Disilver sulfate (Ag2SO4) is a wide-gap material with a band gap of 3.86 eV. E_g(Zn4In2S7) = 2.79 eV. Another example is KBi3S5, with a band gap of 1.26 eV. Cu2EuGeS4 (E_g = 2.32 eV) is a semiconductor. For Nd2SO2, E_g = 4.28 eV. E_g(Hg3Bi2S2Cl8) = 3.26 eV.